Values from experiment

composition, source, Vickers hardness [GPa]
B6O (R-3m), lab-measured, 38
"Ti0.96Sc1.04Al6 (Pm-3m, load 1.96 N)", lab-measured, 1.54
"Fe1.002Ni0.993Cu0.004Co0.002 (P4/mmm, load 0.245 N)", lab-measured, 1.67